With a band gap of 2.49 eV, BaHgGeSe4 is a semiconductor. PbTe0.65Se0.35 is known to have a band gap of 0.3 eV. The valence and conduction bands of stannic selenide (SnSe2) are separated by 1.0 eV. Copper antimony diselenide has a 1.1 eV band gap. The valence and conduction bands of CuInS0.8Se1.2 are separated by around 1.09 eV. Y4O4Se2.83's band gap is around 1.28 eV.